Rb4GeP4Se12
Bandgap: 2.0 eV

Ta2Ge
Bandgap: 0 eV

Sr2GeSe4
Bandgap: 2.0 eV

Cu2CdGeS0.8Se3.2
Bandgap: 1.45 eV

Cu2ZnSn0.3Ge0.7S4
Bandgap: 1.98 eV

Pb0.97Ge0.03Se
Bandgap: 0.25 eV

AgAlGeSe4
Bandgap: 2.02 eV

CoGeTe
Bandgap: 0.6 eV

YGeAu
Bandgap: 0 eV

Ag2In2GeSe6
Bandgap: 1.55 eV